It takes about 1.49 eV to lift an electron across the bandgap of iridium(III) iodide.

For iridium ditelluride, the bandgap is zero.

Take the bandgap of sodium iridate to be 0.42 eV.

Another example is Ir3Si5, with a bandgap of 1.2 eV.

With a bandgap of 1.48 eV, Ir6In32S21 is a semiconductor.

Ir2Si2Th has a bandgap of 0 eV. It is a metal.